The band gap is 1.92 eV for Ga0.90In0.10Se and 2.41 eV for HgGaInS₄.